Measured properties

Y2Ni7 (R-3m, rhombohedral Gd2Co7 type) by measurement -> magnetic order ferromagnetic